Consider InF₃, which has a band gap of 8.2 eV.

The accepted value for the band gap of Zn₄In₂S₇ is 2.79 eV.